| Crystal | Band gap (eV) |
|---|---|
| KCu3S2 | 1.46 |
| KMnCuTe2 | 0.95 |
| potassium calcium niobate (KCa2Nb3O10) | 3.5 |
| K2BaSnS4 | 3.09 |
| potassium hexabromotellurate | 2.17 |
| KBiFe2O5 | 1.6 |